For CdHgC₄(SN)₄, the band gap is 3.27 eV. How wide is the band gap in C₁₀H₄N₄S₄? It's approximately 2.61 eV. How wide is the band gap in SrZnGeS₄? It's about 3.63 eV. Pb₇S₂Br₁₀ is characterized by a band gap of 2.0 eV. GeS's band gap is 1.65 eV. Consider PbGeS₃, which has a band gap of 2.57 eV. Take the band gap of PbTe0.6Se0.35S0.05 to be 0.31 eV. Co0.3333TiS2 has a band gap of 0 eV. It is a metal. NaInSnS₄ is a semiconductor with a band gap of approximately 2.4 eV. The band gap in Li₂TeS₃ amounts to 1.95 eV.